formula, source, value [cm-1/GPa]
"HfSiO4 (I41/amd, powder): Pressure slope dν/dP of the highest Raman mode of hafnon, the 1021.5 cm-1 B1g SiO4 antisymmetric stretch, at room temperature; linear fit below 20.6 GPa for powder compressed in a diamond-anvil cell without a pressure medium, not uniaxial stress along [100]; positive means the mode stiffens under compression", lab-measured, 4.6
GaN (P63mc): Hydrostatic pressure coefficient of the zone-centre A1(LO) phonon frequency of wurtzite GaN (positive: stiffens under compression), lab-measured, 3.2
"C2H6O6 (P21/c, powder): Pressure slope dν/dP of the higher infrared water O-H stretching mode at 3540 cm-1 in α-oxalic acid dihydrate, from ambient pressure to 2 GPa (phase I); negative means softening under compression", lab-measured, -52.1
"C4H10N2O4 (P212121): Rise in wavenumber per GPa of hydrostatic pressure of the 133 cm-1 Raman lattice mode of L-asparagine monohydrate (linear fit below 2.1 GPa, a range that spans transitions reported at about 0.1, 0.6 and 1.3 GPa; positive = stiffening)", lab-measured, 11.7
"Al2O3 (R-3c, powder, corundum): Eg at 750.6 cm-1", lab-measured, 4.218
"HfS2 (P-3m1, 295 K): Linear pressure coefficient of the Raman A1g mode frequency (344.0 cm-1 at zero pressure) under hydrostatic compression of the low-pressure 1T phase; positive means the mode stiffens", lab-measured, 4.36
"Sb2S3 (Pnma, powder, orthorhombic Pnma, 300 K): Ag(2), linear coefficient at ambient pressure", lab-measured, 9.7
"MgTiO3 (R-3, powder, 295 K): Pressure slope of the highest Raman mode, Ag at 714 cm-1 (Ti-O stretch), linear fit from 0 to 31 GPa; positive means the frequency rises on compression", lab-measured, 3.429
"C (P63/mmc, graphite): E2g G peak, lower reported value", lab-measured, 4.1
"HfS3 (P21/m, monoclinic P2_1/m, 300 K): Ag mode at 322 cm-1", lab-measured, 2.28
"Cd(GaS2)2 (I-4, 295 K): Zero-pressure slope with hydrostatic pressure of the A-symmetry Raman mode at 309.9 cm-1, linear term of a quadratic fit; positive means stiffening on compression", lab-measured, 5
"TiClO (Pmmn, 295 K): Rate at which the optical charge gap of TiOCl (about 2 eV, from the extrapolated absorption edge) falls under quasi-hydrostatic pressure, not biaxial strain, in the linear range below about 8 GPa at room temperature; approximate, and a positive number means the gap narrows on compression", lab-measured, 240
"HfS3 (P21/m, monoclinic P2_1/m, 300 K): Ag mode at 132 cm-1", lab-measured, 1.92
"In2O3 (Ia-3, powder, cubic bixbyite, 300 K): Ag mode at 131 cm-1, linear term at zero pressure", lab-measured, 1
"GdMnO3 (Pnma, powder, orthorhombic perovskite, 300 K): Ag mode at 502 cm-1, 0-20 GPa", lab-measured, 2.82
"Ni(HO)2 (P-3m1, powder): Linear pressure slope dω/dP of the lowest Raman-active Eg lattice mode of β-Ni(OH)2; positive means the mode stiffens under compression (uncertainty ±2.44 cm-1/GPa)", lab-measured, 4.76
"SiC (P63mc, 4-layer polytype): Shift of the E2(TO) Raman mode (near 776 cm-1) of 4H-SiC per GPa of uniaxial stress along [0001]; tensile stress is positive, so the mode softens in tension and stiffens in compression", lab-measured, -0.74
"C4H10N2O4 (P212121): Rise in wavenumber per GPa of hydrostatic pressure of the 1428 cm-1 symmetric CO2- stretching Raman mode of L-asparagine monohydrate (linear fit below 2.1 GPa, a range that spans transitions reported at about 0.1, 0.6 and 1.3 GPa; positive = stiffening)", lab-measured, 5.9
"Y2O3 (C2/m, nanostructure, 295 K): Linear pressure coefficient dω/dP of the Raman mode of monoclinic B-type Y2O3 at 439.5 cm-1 (zero pressure; tentatively Bg(7)); positive means the mode stiffens under hydrostatic compression", lab-measured, 2.4
"GeO2 (P3221, powder): Pressure slope of the frequency of the 122 cm-1 E Raman mode of quartz-type GeO2 (positive = stiffens under compression)", lab-measured, 3.7
"CdAl2S4 (I-4, 295 K): Linear pressure coefficient dω/dP at zero pressure (quadratic fit) of the highest longitudinal optical Raman peak, merged B(LO) and E(LO) at 500.3 cm-1; positive means it stiffens under hydrostatic compression", lab-measured, 4.75
"InN (P63mc, 295 K): Linear hydrostatic pressure coefficient of the mixed A1/E1 LO phonon band (595 cm-1 at zero pressure) of wurtzite InN (positive: stiffens under compression)", lab-measured, 4.8
InCuS2 (I-42d): Rate at which the wavenumber of the Raman-active A1 mode of chalcopyrite CuInS2 rises with hydrostatic pressure (positive means stiffening; linear up to about 5 GPa), lab-measured, 5.17
"Zn0.84Fe0.16Se (F-43m, zinc-blende, 298 K): TO, linear term at zero pressure", lab-measured, 5.6
"C10H8 (P21/c, 295 K): Pressure coefficient dν/dP of the Raman band at 3004 cm-1 (ambient) in the C-H stretching region; positive = stiffens under hydrostatic pressure", lab-measured, 5
"Ni(HO)2 (P-3m1): Slope with pressure, dω/dP, of the infrared-active A2u antisymmetric O–H stretching mode of β-Ni(OH)2, linear up to 25 GPa (compression on all sides, not biaxial strain); negative means the mode softens under compression", lab-measured, -0.7
"CuBiSeO (P4/nmm, powder): Pressure coefficient of the second Eg Raman mode (88.0 cm-1 at ambient pressure) under quasi-hydrostatic compression, not biaxial strain; positive means the frequency rises with pressure", lab-measured, 0.93
"TiO2 (P42/mnm, doped, rutile, 10 K): splitting of the O-H stretch of interstitial H+ between sites 1 and 2 per uniaxial stress along [100]", lab-measured, 53
"Bi2Se3 (C2/m): Pressure coefficient of the lowest observed Raman mode, Ag(3) (78 cm-1 at 9.8 GPa), of monoclinic C2/m beta-Bi2Se3 between about 10 and 19 GPa at room temperature; positive means the frequency rises with pressure", lab-measured, 0.68
"CoF2 (P42/mnm): Pressure coefficient of the Eg Raman mode (244.4 cm-1 at zero pressure) of rutile CoF2 under hydrostatic pressure, not biaxial strain, at room temperature up to 3.6 GPa; positive means the mode stiffens on compression", lab-measured, 5
Bi2TeSe2 (R-3m): pressure coefficient of the in-plane Eg(2) Raman mode (110 cm-1 at ambient pressure) in the R-3m phase below about 6 GPa; positive means stiffening under compression, lab-measured, 4.15
Cd(GaS2)2 (I-4): Zero-pressure slope dω/dP of the lowest B Raman mode (83.5 cm-1) under hydrostatic pressure (positive: frequency rises on compression), lab-measured, 0.5